Laboratory data

## SmMnAsO (P4/nmm)
Experimental results
unit cell: a = 4.02 Å, c = 8.829 Å

## Sr2CuWO6 (I4/m)
Experimental results
unit cell: a = 5.417 Å, c = 8.398 Å, 12.32 Å³ per atom

## TiCo2Si (Fm-3m, polycrystal, 295 K)
Experimental results
unit cell: a = 5.747 Å

## La2Rh3Ge5 (Ibam, powder, U2Co3Si5-type orthorhombic)
Experimental results
unit cell: a = 10.149 Å, b = 12.185 Å, c = 6.033 Å

## BaY2PdO5 (P4/mbm)
Experimental results
unit cell: a = 6.523 Å, c = 5.831 Å, 13.78 Å³ per atom

## Th2Ni17 (P63/mmc)
Experimental results
unit cell: a = 8.37 Å, c = 8.14 Å, 13.00 Å³ per atom

## PH11C3NO3 (P21/c, 183 K)
Experimental results
unit cell: 8.55 Å³ per atom

## ZrNBr (R-3m, powder, 270 K)
Experimental results
unit cell: c = 29.2 Å